Na2FeH4C5(N2O)3
Gap: 2.45 eV

iron pyroborate (Fe2B2O5)
Gap: 3.6 eV

iron diphosphide (FeP2)
Gap: 0.37 eV

iron (Fe)
Gap: 0 eV

iron(III) vanadate (FeVO4)
Gap: 2.1 eV

BaFe2(PO4)2
Gap: 1.5 eV